Table 6. Bandgap of some solids
Material	$E_g$ (eV)
NiOOH	1.75
Ba₂Ca(BO₂)₆	6.97